Another example is ZnLu2S4, with a band gap of approximately 3.7 eV. With a band gap of around 1.71 eV, SnS1.25Se0.75 is a semiconductor.